The gap is 0.18 eV for Al₂(FeSi)₃, 2.2 eV for Fe₂O₃, 0 eV for Lu₂Fe₃Si₅, 0 eV for Fe₃Se₄, 0.5 eV for LuFe₂O₄, 1.9 eV for FeOCl, 2.1 eV for Bi₂Fe₄O₉, 0 eV for Fe₃Th₇, 0 eV for SrFe₄Sb₁₂ and 2.35 eV for BiFeWO₆.